Consider LiVO3, which has a gap of 3.1 eV. TiOBr is known to have a gap of about 1.65 eV. CdTiO3 (E_g = 2.8 eV) is a semiconductor. LiBi4Nb3O14 is characterized by a gap of around 3.0 eV. RbMoO3(IO3) has a 3.1 eV gap. For CsTi0.5W1.5O6, the gap is 3.5 eV. CuNb3O8 is a semiconductor whose gap is 1.3 eV. The gap of Y2Ti2O5S2 (1.9 eV) is narrower than that of NdCuTeO (2.26 eV). Ge(SeO3)2 has a 5.27 eV gap.